Experimental results

Experiments find that GaAs (F-43m, at 1,513 K, by drop calorimetry, on crushed crystal fragments) has a heat of fusion of 105.4 kJ/mol.